| Crystal | E_g (eV) |
|---|---|
| OsBe2 | 0 |
| BeSe | 4.2 |
| Ta3Be2 | 0 |
| BeS | 5.5 |
| CaBi2 | 0 |
| EuCuBi | 0 |